Band-gap energy
- Y4S3(Si2O7): 3.6 eV
- SrCdSiS4: 3.61 eV
- CaAl2Si2: 0 eV
- Na2Ga2SiS6: 3.93 eV
- CeRuSi3: 0 eV
- K3Ta3Si2O13: 4.1 eV